| Crystal | $E_g$ (eV) |
|---|---|
| Rb2Hg3Sn2S8 | 2.4 |
| rubidium hexaiodoplatinate (Rb2PtI6) | 1.33 |
| Rb4Pb(PSe4)2 | 2.22 |
| rubidium chloride | 8.29 |
| RbOs2O6 | 0 |
| Rb2SnBr3Cl3 | 3.14 |